Measured properties

EuFe2As2 (I4/mmm, at room temperature, by Mössbauer spectroscopy, on a powder, for Fe) | measured | quadrupole splitting 0.12 mm/s